## WSe2 (P63/mmc, at K, at about 30 K, by angle-resolved photoemission, on a single crystal)
Experimental results
spin orbit splitting: 0.49 eV

## CuInSe2 (I-42d, at room temperature, by spectroscopic ellipsometry, on a single crystal)
Experimental results
spin orbit splitting: 0.235 eV